Band gap
- tin sesquisulfide (Sn2S3): 1.1 eV
- EuCu2SiS4: 2.36 eV
- Ba3GeS5: 3.0 eV
- ZnSc2S2.8Se1.2: 1.83 eV